Laboratory data

ZrGe2 (Cmcm, film): Mean first-shell Zr-Ge bond length (+/-0.02 A) in C49 Zr(Ge1-xSix)2 with a fraction x = 0.68 of the Ge replaced by Si | experimental | value 2.8 A
KBe2BO3F2 (R32, powder, 295 K): Lattice constant c (hexagonal axes, six formula units) of the centrosymmetric R-3c polymorph of KBe2BO3F2, at ambient pressure and room temperature; the R32 phase (three formula units) measured in the same work has c = 18.60 A, so the cell is doubled along c | experimental | value 37.11 A
Co (Fm-3m, film): Spacing of the atomic planes along [110], measured as a step height (+/-0.02 A), in an fcc Co(110) film stretched about 2% in both in-plane directions by pseudomorphic growth on Cu(110). This is biaxial epitaxial tension, not a uniaxial stress. Unstrained fcc Co has about 1.25 A, so the lattice is contracted along [110] | experimental | value 1.21 A
SiC (F-43m): Distance of dilute In atoms from the ideal substitutional Si site in 3C-SiC after room-temperature implantation (4e12 cm-2): lower end of the reported range 0.12-0.20 A. It is an off-site displacement, not a bond-length change, and falls to the vibrational amplitude for implantation at 800 °C | experimental | value 0.12 A
CaIrO3 (Cmcm, powder): Lattice constant b (Cmcm, across the layers) under 2.17 GPa at room temperature, down from 9.8816 Å at zero pressure | experimental | value 9.8271 A
TiC (Fm-3m, (001) face): Perpendicular distance from top-layer Ti to second-layer C at the clean TiC(001) surface, uncertainty 0.04 A, shorter than the bulk spacing (half of a = 4.330 A) | experimental | value 2.11 A
CdI2 (R3m, 4-layer polytype): Lattice constant c of CdI2 in the P63mc (4H) stacking, spanning two I-Cd-I layers; the value for that phase itself, not a difference from R3m | experimental | value 13.67 A
Fe(SbS2)2 (Pnma): Length of the a axis (same in Pnam and Pnma) at 8.046 GPa hydrostatic pressure and room temperature, down from 11.4164 A at ambient pressure | experimental | value 10.87 A
In3S4 (Fd-3m, film): Mean V-S bond length around V substituting for In (assigned to the 6-fold site) in cubic spinel α-In2S3 (In-deficient In3S4) with 5.9 at.% V of all atoms, grown at 300 °C and more disordered; the host's 6-fold In-S bond is about 2.64 Å | experimental | value 2.467 A
SnSe2 (P-3m1, powder): Lattice constant a under 10.0 GPa of hydrostatic pressure, down from 3.811 A at zero pressure | experimental | value 3.671 A
MnTe (P63/mmc, film, 50 nm, 300 K): Out-of-plane lattice constant c of NiAs-type MnTe at 300 K under about +0.63% biaxial tensile strain in (0001) (a = 4.174 A against 4.1479 A in bulk; positive is tensile). c is about 0.44% below the bulk 6.7118 A, and c/a falls from 1.618 to 1.600 | experimental | value 6.682 A
Au (Fm-3m, 295 K): Cubic lattice constant of fcc gold compressed to a quasi-hydrostatic pressure of 42.1 GPa (ruby gauge, helium medium, room temperature), down from 4.078 Å at 0.2 GPa | experimental | value 3.868 A
B13C2 (R-3m, 293 K): Hexagonal lattice constant c under quasi-hydrostatic compression of 65 GPa, down from 12.0661 Å at ambient pressure, with no phase transition | experimental | value 11.181 A
TiZnO3 (R-3, powder): Lattice constant a (hexagonal axes) of ZnTiO3 in the LiNbO3-type R3c phase recovered from high pressure; larger than the 5.079 A measured for the ilmenite R-3 phase | experimental | value 5.0945 A
NiSbS (P213, powder, 295 K): Ni–Sb bond length when Se replaces all of the S in NiSbS (isostructural end member NiSbSe), at room temperature; longer than the 2.563 Å quoted for unsubstituted NiSbS | experimental | value 2.579 A
AlNi3 (Pm-3m, polycrystal, 20 K): Mo-Ni third-shell distance (24 Ni) around Mo in Ni3Al with 2 at.% Mo, by EXAFS at 20 K, uncertain by 0.005 A. Mo was found on the Al site, not the Ni site | experimental | value 4.391 A
B (R-3m, 293 K): Hexagonal lattice constant a of alpha-boron under a quasi-hydrostatic pressure of 59 GPa at 293 K, down from 4.9065 A at ambient pressure | experimental | value 4.5799 A
P (R-3m, 295 K): Hexagonal in-plane lattice constant a of A7 phosphorus under 5.37 GPa of pressure at room temperature, measured on decompression (smaller than the 3.434 A at 3.0 GPa) | experimental | value 3.414 A
YGaO3 (P63cm, 100 K): Apical (Ga,Mn)-O1 bond length, averaged over Ga and Mn, with half of the Ga replaced by Mn (YGa0.5Mn0.5O3) at 100 K; the Ga-O1 bond quoted for pure YGaO3 at 293 K is 1.8403 A | experimental | value 1.851 A
B2Mo (P6/mmm): Lattice constant c of AlB2-type MoB2 under a pressure of 90 GPa at room temperature | experimental | value 3.017 A
SiNi (P213, powder, 300 K): Lattice constant b of NiSi when it takes the orthorhombic Pmmn (distorted CuTi-type, four atoms per cell) structure instead of P213, at ambient pressure | experimental | value 3.021 A
LaNbO4 (C2/c, powder, I2/c setting): Lattice constant a of undoped monoclinic LaNbO4 (0% As, the reference for As substitution, which shortens it) at room temperature, in the body-centred I2/c setting, not the standard C2/c one | experimental | value 5.5656 A
HgS (P3221, powder): Lattice constant a of cinnabar under a pressure of 0.3 GPa (the value itself, not a change) | experimental | value 4.136 A
P (R-3m, 298 K): Shortest P-P distance between adjacent layers of A7 phosphorus under 6.05 GPa of hydrostatic pressure at 298 K (it shortens to 2.5658 A at 9.72 GPa) | experimental | value 2.6198 A